{"formula": "HgI (I4/mmm, 295 K): Hydrostatic pressure at which tetragonal I4/mmm Hg2I2 turns into its orthorhombic ferroelastic phase (D2h^17, Cmcm) on compression at room temperature, a weakly first-order transition", "source": "measured", "value [kbar]": 9}
{"formula": "Au2Mn (I4/mmm, tetragonal, 2 K): spiral spin to ferromagnetic transition, from disappearance of the magnetoresistance peak", "source": "measured", "value [kbar]": 16.4}
{"formula": "K (Im-3m, 295 K): Pressure at which bcc potassium transforms to the fcc phase (K-II) on compression at room temperature", "source": "measured", "value [kbar]": 114}
{"formula": "ZrZn2 (Fd-3m, 2.3 K): Critical hydrostatic pressure at which the ordered ferromagnetic moment (0.17 muB per formula unit at zero pressure) drops discontinuously to zero, at 2.3 K", "source": "measured", "value [kbar]": 16.5}